compound, source, Curie temperature [K]
"CeMnSi2 (Cmcm, of the Mn moments, by magnetic measurements, on a polycrystal, for Mn)", lab-measured, 398
"CeIr2B2 (Fddd, of the Ce moments, by specific heat, on a polycrystal, for Ce)", lab-measured, 5.1
"Ga4Fe3 (C2/m, into a ferromagnetic phase that lasts down to 360 K, from the magnetisation, on a polycrystal)", lab-measured, 420
"EuPt2 (Fd-3m, by resistivity, heat capacity and magnetisation, on a single crystal)", lab-measured, 100
Y6Fe23 (Fm-3m), lab-measured, 485
"EuRu4Sb12 (Im-3, of the Eu moments, by magnetisation measurements, on a single crystal, for Eu)", lab-measured, 4
"TbGa (Cmcm, by neutron diffraction)", lab-measured, 155
"RbNiF3 (P63/mmc, from magnetic and optical data, on a single crystal)", lab-measured, 139